AlNiU is a metallic conductor, and has no band gap.

Ni3Th7 has no band gap: it is a metal.

NiCr2O4 (E_g = 1.8 eV) is a semiconductor.

Ni3Mn has a band gap of 0 eV. It is a metal.

ErNi2B2C is a metal (E_g = 0 eV).

NiNb3S6 has no band gap: it is a metal.